Consider Si2Sb2Te5, which has a forbidden gap of 0.62 eV.

Manganese(II) telluride (MnTe) is known to have a forbidden gap of around 1.3 eV.

Tellurium(VI) oxide ($E_g$ = 3.25 eV) is a wide-gap material.

How wide is the forbidden gap in Cd0.99Be0.01Te? It's 1.53 eV.

Tellurium ($E_g$ = 0.33 eV) is a narrow-gap material.

Hg3Te2Br2 possesses a forbidden gap of 2.7 eV.

Bi2Te2.1Se0.9 exhibits a forbidden gap of 0.33 eV.

$E_g$(BaBiTe3) = 0.26 eV.

Cd3In2Te6's forbidden gap is 1.16 eV.

CsZnErTe3 is characterized by a forbidden gap of around 2.12 eV.